Band gap
- ZnGeGaN3: 3.03 eV
- Cs2Ga2S5: 2.91 eV
- Cu0.11Li0.89GaO2: 3.0 eV
- In1.2Ga0.8HgSe4: 1.79 eV
- LaMg6Ga6S16: 3.0 eV
- Mn2Ga: 0 eV
- CdGa2S4: 3.44 eV
- CuGaS2: 2.43 eV
- Ga0.2In0.8P: 1.54 eV
- Cu0.68Ga0.64Ge0.35S2: 2.3 eV